Measured properties

| composition | saturation moment per atom [μB], measured |
|---|---|
| UCoGe (Pnma, orthorhombic TiNiSi type) | 0.02 |
| CrBr3 (R-3, rhombohedral layered, 2 K) | 0.769 |